For InSbSe₃, $E_g$ = 1.1 eV. Another example is GePb₄Se₅, with a band gap of 0.35 eV. The band gap in Cu₂BaSnSe₂S₂ amounts to approximately 1.63 eV. How wide is the band gap in Ba₂GaSe₄? It's 1.63 eV.